Measured properties

NiPS3 (C2/m, roughly, the onset, to a C2/m phase with slipped layers, by x-ray diffraction, on a powder) | measured | transition pressure 15 GPa
CaRbFe4As4 (P4/mmm, roughly, to a half-collapsed tetragonal phase, by synchrotron x-ray diffraction, on a powder) | measured | transition pressure 6 GPa